| Crystal | Bandgap (eV) |
|---|---|
| C30H38N2O2S2 | 2.52 |
| Cu0.735Ga0.71Ge0.285S2 | 2.11 |
| Gd2Ti2S2O5 | 1.88 |
| Cu2PbGeS4 | 1.55 |
| Sr2MnGe2OS6 | 3.2 |
| Sn3Se5S | 1.41 |
| CdS (wurtzite) | 2.42 |
| Ag2S (monoclinic) | 1.0 |
| Nd2S3 | 2.65 |
| ZnCaOS | 3.7 |